| Compound | Gap (eV) |
|---|---|
| lead(IV) oxide (PbO2) | 1.7 |
| CeV2BiO8 | 1.69 |
| lanthanum stannate (La2Sn2O7) | 4.5 |
| YVSe2O8 | 2.7 |